The band-gap energy is 4.8 eV for cesium magnesium iodide, 0.5 eV for CuCrSnSe₄, 0.12 eV for EuCu₃Fe₄O₁₂ and 1.34 eV for LiCu₃TiTe₄.